{"formula": "Ni2GeO4 (Fd-3m, powder, 295 K)", "source": "experimental", "unit cell": "a = 8.22 Å"}
{"formula": "SmCrO3 (Pnma, powder, orthorhombic perovskite, Pnma setting)", "source": "experimental", "unit cell": "a = 5.48 Å, b = 7.63 Å, c = 5.36 Å"}